Laboratory data

Experiments find that MnH6C2O7 (Pcca, 293 K) has a unit cell of a = 9.758 Å, b = 6.61 Å, c = 10.513 Å, 10.60 Å³ per atom. Experiment gives C6H4N2O (C2/m, 173 K) a unit cell of 9.90 Å³ per atom. Experiment gives Na4Al3Si3ClO12 (P-43n, 301 K) a unit cell of a = 8.887 Å, 15.26 Å³ per atom. Experiment gives Al2Cu (I4/mcm, theta, tetragonal) a unit cell of a = 6.067 Å, c = 4.877 Å. Experiments find that GaAs0.251P0.749 (F-43m) has a unit cell of a = 5.502 Å. Experiment gives KNdTe2 (R-3m) a unit cell of a = 4.578 Å. Experiments find that Sc2CrB2Rh5 (P4/mbm) has a unit cell of a = 9.337 Å, c = 3.058 Å, 13.33 Å³ per atom. Experiment gives LaB6 (Pm-3m, powder, cubic hexaboride, 10 K) a unit cell of a = 4.153 Å. Experiments find that Tl (P63/mmc, 297 K) has a unit cell of a = 3.456 Å, c = 5.525 Å, 28.57 Å³ per atom. Experiments find that C16H13NO2 (P-1, 150 K) has a unit cell of 8.84 Å³ per atom. Experiments find that Al2Ru (Fddd) has a unit cell of a = 4.715 Å. Experiment gives Yb5Ge4 (Pnma) a unit cell of a = 7.342 Å, b = 14.958 Å, c = 7.828 Å, 23.88 Å³ per atom. Experiment gives ZnFe2O4 (Fd-3m, nanostructure, 295 K) a unit cell of a = 8.446 Å. Experiment gives DyMn6Ge6 (P6/mmm) a unit cell of a = 5.226 Å, c = 8.165 Å, 14.85 Å³ per atom. Experiments find that BiMn2O5 (Pbam, powder, orthorhombic Pbam, phase P1 (magnetic ground state), 10 K) has a unit cell of a = 7.53 Å, b = 8.528 Å, c = 5.754 Å. Experiments find that YbAs (Fm-3m) has a unit cell of a = 5.698 Å, 23.12 Å³ per atom. Experiment gives BiFeO3 (R3c, rhombohedrally distorted perovskite, 300 K) a unit cell of a = 3.965 Å. Experiment gives Hg3B2O6 (R-3c, 293 K) a unit cell of a = 8.894 Å, c = 13.052 Å, 13.55 Å³ per atom. Experiment gives H17C6NO6 (P-1, 150 K) a unit cell of 9.26 Å³ per atom. Experiment gives SiPb2O4 (C2) a unit cell of 16.01 Å³ per atom. Experiment gives ErNb6Sn5 (R-3m, 293 K) a unit cell of a = 5.773 Å, c = 51.05 Å, 20.46 Å³ per atom. Experiment gives C10H11O2 (C2, 200 K) a unit cell of 9.49 Å³ per atom. Experiment gives Li7VN4 (P42/nmc) a unit cell of a = 6.758 Å, c = 4.882 Å, 9.29 Å³ per atom. Experiments find that NaMnSb (P4/nmm, powder, 24 K) has a unit cell of c = 7.515 Å. Experiments find that GaH10C2SeN2O3F3 (P21/c, 293 K) has a unit cell of 9.01 Å³ per atom. Experiments find that Pr2Ru2O7 (Fd-3m) has a unit cell of a = 10.377 Å. Experiment gives C17H18F3N3O3 (P1, 108 K) a unit cell of 9.47 Å³ per atom. Experiment gives ZrCoSb (F-43m, powder, 300 K) a unit cell of a = 6.074 Å. Experiment gives KCO3 (P21/c) a unit cell of 15.33 Å³ per atom. Experiments find that C5H4N (P21/c, 100 K) has a unit cell of 10.67 Å³ per atom. Experiments find that BaVS3 (P63/mmc) has a unit cell of a = 6.728 Å, c = 5.626 Å, 22.06 Å³ per atom. Experiment gives Zr2Si (I4/mcm) a unit cell of a = 6.612 Å, c = 5.294 Å, 19.29 Å³ per atom.